Values from experiment

When Zn2Te3O8 (C2/c, powder, 298.15 K) is measured, the standard entropy is 299 J/(mol K).
Researchers measured BaSO4 (Pnma, 298.15 K) and found that its standard entropy is 132 J/(mol K).
Researchers measured Mg2SiO4 (Imma, 298 K) and found that its standard entropy is 87 J/(mol K).
Researchers measured Rb2CO3 (P21/c, 298.15 K) and found that its standard entropy is 181 J/(mol K).
When PbBr2 (Pnma, 298.15 K) is measured, the standard entropy is 162 J/(mol K).
When Co(OH)2 (P-3m1, 298 K) is measured, the standard entropy is 93 J/(mol K).
Researchers measured Gd (P63/mmc, 298.15 K) and found that its standard entropy is 68 J/(mol K).
When ZnS (F-43m, 298.15 K) is measured, the standard entropy is 58 J/(mol K).
When GaAs (F-43m, 298.15 K) is measured, the standard entropy is 64 J/(mol K).
When NiO (R-3m, 298.15 K) is measured, the standard entropy is 38 J/(mol K).
Researchers measured Y2Ti2O7 (Fd-3m, 298.15 K) and found that its standard entropy is 211 J/(mol K).
When Mg (P63/mmc, 298.15 K) is measured, the standard entropy is 33 J/(mol K).